Cu3LiSn2O6 is known to have a forbidden gap of approximately 2.2 eV. With a forbidden gap of 3.09 eV, Ba3Sc2Cu2Se2O5 is a wide-gap material. E_g(CuTe2I) = 1.2 eV. It takes approximately 1.59 eV to lift an electron across the forbidden gap of Cu6GeWSe8. Consider ScCuS2, which has a forbidden gap of 2.05 eV. Cu2Te exhibits a forbidden gap of about 1.04 eV. CuSm3GeS7 exhibits a forbidden gap of 2.29 eV. C16H24Br2Cl2CuN2 is a semiconductor. Its forbidden gap is 2.09 eV. UCuSn is a metallic conductor, and has no forbidden gap. Sr2ZnCu2(SeO)2 has a 2.16 eV forbidden gap.